Another example is Zn2NBr, with a band gap of 3.28 eV. What is the band gap of Nb3Al2N? It has none, as it is a metal. MoP2 has a band gap of 0 eV. It is a metal. NaBiMo1.5W0.5O8 is known to have a band gap of 3.13 eV.